Reported measurements

composition, source, value [K per at.% Mn]
YNi2B2C (I4/mmm): Fall in the superconducting transition temperature of YNi2B2C per atomic percent of Mn substituted for Ni (positive means that Tc falls), experimental, 0.7